Laboratory data

Mg0.982Mn0.018O2H2 (P-3m1) by measurement -> elastic constant C44 21.3 GPa
Ir (Fm-3m, 300 K) by measurement -> elastic constant C44 256 GPa